CuIr₂S₄
Band gap: 0.15 eV

silver orthothiophosphate
Band gap: 2.43 eV

gadolinium sesquisulfide (Gd₂S₃)
Band gap: 2.55 eV

SrCuSF
Band gap: 3.1 eV

CdEr₂S₄
Band gap: 1.8 eV

thallium monosulfide (TlS)
Band gap: 0.9 eV

K₂Hg₃Ge₂S₈
Band gap: 2.7 eV

CsDyZnS₃
Band gap: 3.84 eV

lead hexathiohypodiphosphate
Band gap: 2.57 eV

Mn₂Ga₂S₅
Band gap: 1.58 eV